Cs2Ga2Se5's gap is 2.08 eV.

CsTaWO6 possesses a gap of approximately 3.5 eV.

For CsSnI2Br, $E_g$ = 1.4 eV.

CsPb2Cl5 is a wide-gap material whose gap is about 4.27 eV.

The gap in CsZn0.25W1.75O6 amounts to 3.5 eV.

Cs2TeI6 is a semiconductor with a gap of around 1.5 eV.